The band gap is 1.88 eV for Rb₂CuCl₂Br₂, 2.6 eV for CsBa₂SnS₄Cl, 4.17 eV for CsAgCl₂, 3.5 eV for Hg₂Cl₂, 8.7 eV for common salt, 3.32 eV for Cs2SnI0.43Cl5.57, 3.1 eV for Ba1.724H2.447Cl, 9.4 eV for lithium chloride (LiCl), 3.04 eV for NaBi₃O₄Cl₂ and 3.59 eV for Cs2SnCl2.97Br3.03.